Laboratory data

| formula | field gradient asymmetry, experimental |
|---|---|
| LiAlO2 (P41212, by nuclear magnetic resonance, on a single crystal, for Al) | 0.656 |